LiGaSe2
Bandgap: 3.57 eV

LiLaMgWO6
Bandgap: 3.7 eV